{"formula": "Mn2Sn (P63/mmc, polycrystal, 100 K): Net magnetization of ferro- or ferrimagnetic Mn2Sn at 100 K in 30 kOe (not fully saturated; density taken as 8.17 g/cm3), melt-spun ribbon annealed at 450 degC", "source": "experimental", "value [emu/cm3]": 400}